Values from experiment

Measurements on MgZn2 (P63/mmc) yield a shear modulus of 33 GPa.